Values from experiment

- Hf0.04Mo0.96B2 (P6/mmm): unit cell (lab-measured) a = 3.052 Å
- Hg3S2ICl (C2/m): unit cell (lab-measured) 27.56 Å³ per atom
- Cs3PuH8O9 (C2/c, 293 K): unit cell (lab-measured) 13.76 Å³ per atom
- UCdO4 (Cmmm, powder): unit cell (lab-measured) a = 6.849 Å
- PmIO (P4/nmm): unit cell (lab-measured) a = 4.01 Å, c = 9.18 Å
- CoSn2 (I4/mcm): unit cell (lab-measured) a = 6.365 Å, c = 5.457 Å, 18.42 Å³ per atom
- ZrFe4Si2 (P42/mnm, tetragonal ZrFe4Si2-type): unit cell (lab-measured) a = 6.992 Å, c = 3.755 Å
- GdFeAsO (P4/nmm, powder, 293 K): unit cell (lab-measured) a = 3.92 Å, c = 8.445 Å
- Pr5Si4 (P41212): unit cell (lab-measured) a = 7.909 Å, c = 14.944 Å, 25.97 Å³ per atom
- Na2AlZnF7 (Imma): unit cell (lab-measured) a = 7.092 Å, b = 10.092 Å, c = 7.337 Å, 11.93 Å³ per atom
- Ta2Ni (I4/mcm): unit cell (lab-measured) a = 6.216 Å, c = 4.872 Å, 15.69 Å³ per atom
- GaSb2Te2Cl4 (P-1, 123 K): unit cell (lab-measured) 30.49 Å³ per atom
- Ag1.3Na1.7YCl6 (R-3): unit cell (lab-measured) a = 6.915 Å, c = 18.537 Å
- WP2 (Cmc21, powder, orthorhombic Cmc2_1): unit cell (lab-measured) a = 3.164 Å, c = 4.98 Å
- C2H7N7 (Pnma, 273 K): unit cell (lab-measured) a = 13.629 Å, b = 6.6 Å, c = 7.467 Å, 10.49 Å³ per atom
- CoTiO3 (R-3, powder, ilmenite, 150 K): unit cell (lab-measured) a = 5.064 Å, c = 13.908 Å
- HfC0.96 (Fm-3m): unit cell (lab-measured) a = 4.64 Å
- CeSbPt5 (R-3, 293 K): unit cell (lab-measured) a = 5.354 Å, c = 31.081 Å, 18.37 Å³ per atom
- Na2Al2As3 (P21/c): unit cell (lab-measured) a = 13.114 Å, b = 6.71 Å, c = 14.448 Å
- KMnC3N3 (P21/c, 293 K): unit cell (lab-measured) 16.45 Å³ per atom
- FeCuO2 (C2/m, powder, 4 K): unit cell (lab-measured) b = 3.04 Å
- VSeO4 (P21/c): unit cell (lab-measured) a = 4.017 Å, b = 9.788 Å, c = 8.001 Å
- Sr4Br6O (P63mc, 173 K): unit cell (lab-measured) c = 7.504 Å
- NdGdAl2O6 (Pnma, 295 K): unit cell (lab-measured) b = 7.476 Å